Some typical values of the bandgap are 0.9 eV for bismuth manganite, 1.21 eV for Cu2.05Mn0.98Sn0.99Se4, 0.26 eV for MnO₂ (β), 1.35 eV for holmium manganite, 3.5 eV for manganese silicon nitride (MnSiN₂), 2.52 eV for Zn0.25Mn0.75Ga2Se4, 3.6 eV for Mg0.457Mn0.543SiN2, 1.95 eV for Na₈Mn₂(Ge₂Se₆)₂, 0 eV for MnAl₃ and 0.7 eV for Mn₁₅Si₂₆.